| compound | unit cell, experimental |
|---|---|
| H6C3Cl2O (Pbca, 195 K) | a = 7.829 Å, b = 10.025 Å, c = 14.764 Å, 12.07 Å³ per atom |
| Li3PO4 (Pmn21) | a = 6.115 Å, b = 5.239 Å, c = 4.855 Å, 9.72 Å³ per atom |
| C8H6CdClN3O3S (P21, 100 K) | 11.54 Å³ per atom |
| EuInNi5 (R-3m, 293 K) | a = 4.896 Å, c = 29.751 Å, 14.70 Å³ per atom |
| Ca2Cu2Si3H4O12 (P21/m) | 11.01 Å³ per atom |
| Li3VO4 (Pmn21) | a = 6.326 Å, b = 5.446 Å, c = 4.947 Å, 10.65 Å³ per atom |
| FeBP2H5NO9 (P21/c, 293 K) | 9.70 Å³ per atom |
| Zn0.98Mn0.02O (P63mc, doped, wurtzite (B4), 300 K) | a = 3.248 Å, c = 5.204 Å |
| CeSnAu (P63mc) | a = 4.727 Å, c = 7.716 Å, 24.89 Å³ per atom |
| Nb12O29 (Cmcm) | a = 3.835 Å, b = 20.72 Å, c = 28.9 Å, 14.00 Å³ per atom |
| PtP2 (Pa-3) | a = 5.696 Å |
| V3P4O15 (Pnma) | a = 17.459 Å, b = 12.185 Å, c = 5.243 Å, 12.68 Å³ per atom |
| Ba6Zn7F26 (C2/m) | 14.16 Å³ per atom |
| Fe1.961Ni0.039O3 (R-3c) | a = 5.019 Å, c = 13.71 Å |
| KCo2As2 (I4/mmm, ThCr2Si2-type tetragonal, 300 K) | a = 3.805 Å, c = 13.573 Å |
| ErPO4 (I41/amd) | a = 6.851 Å, c = 5.997 Å |
| La2Ru5B4 (Fmmm, powder, Sr2Rh5B4-type orthorhombic) | a = 5.626 Å, b = 9.746 Å, c = 11.562 Å |
| CoNi3 (Fm-3m) | a = 3.531 Å |
| Sm2Ge5Ru3 (P4/mnc, 298 K) | a = 10.982 Å, c = 5.777 Å, 17.42 Å³ per atom |
| ErZnPO (R-3m) | a = 3.868 Å |
| C5H10O3N2 (P212121, 150 K) | a = 7.487 Å, b = 9.496 Å, c = 9.71 Å, 8.63 Å³ per atom |
| Ca3Sc2Si3O12 (Ia-3d) | a = 12.22 Å, 11.40 Å³ per atom |
| H6PtC6N2Cl2 (P21/c, 293 K) | 12.42 Å³ per atom |
| C14H16O2S (P-1, 180 K) | 9.65 Å³ per atom |
| Bi2S3 (Pnma, powder) | b = 3.989 Å |
| SbO2 (Fd-3m) | a = 10.22 Å, 11.12 Å³ per atom |
| Sr9Fe6F2 (I41) | a = 20.338 Å, c = 14.668 Å, 44.61 Å³ per atom |
| Rb2Cu2Si8O19 (P21/m) | 15.23 Å³ per atom |
| Bi5IO7 (Ibca) | a = 5.344 Å, b = 16.265 Å, c = 23.02 Å, 19.24 Å³ per atom |
| RbAu (Pm-3m) | a = 4.107 Å, 34.64 Å³ per atom |
| TiFe0.6Al0.4 (Pm-3m) | a = 3.07 Å |
| Cu0.6Co0.1Zn0.3Fe2O4 (Fd-3m, powder, cubic spinel) | a = 8.434 Å |